Ba2AlSbS5 is a semiconductor whose band gap is around 2.57 eV. The band gap of PtSb is 0 eV, as it is metallic. Cs3Bi1.6Sb0.4Br9 possesses a band gap of approximately 2.52 eV. KSb possesses a band gap of around 0.9 eV.